Table 6. Band gap of some solids
Material	Eg (eV)
Ti6Sn5	0
Na2La2Ti3O10	3.5